PbTa₂V₂O₁₁ is a semiconductor with a band gap of around 2.24 eV.

NbO has a band gap of 0 eV. It is a metal.

Another example is Ba₂MgMoO₆, with a band gap of 2.7 eV.

How wide is the band gap in La₃SnGa₅O₁₄? It's 4.6 eV.

LiNb0.3Ta0.7O3 has a band gap of around 4.09 eV.

NpPt₃ has a band gap of 0 eV. It is a metal.